Se (hexagonal) is a semiconductor whose band gap is approximately 1.8 eV. La₂Mn₂Se₂O₃ is a semiconductor whose band gap is about 1.38 eV.